BaHf0.45Zr0.55S3
Band-gap energy: 1.88 eV

Na₂BaSnS₄
Band-gap energy: 3.27 eV

barium digermanide (BaGe₂)
Band-gap energy: 1.0 eV

Cu₂BaSnSeS₃
Band-gap energy: 1.8 eV

K₂BaP₂S₆
Band-gap energy: 4.1 eV

BaV₂SeO₈
Band-gap energy: 2.13 eV

BaZnSnSe₄
Band-gap energy: 1.88 eV

barium oxide (BaO)
Band-gap energy: 4.0 eV

barium tin oxide (BaSnO₃)
Band-gap energy: 3.1 eV

BaSn₂S₅
Band-gap energy: 2.35 eV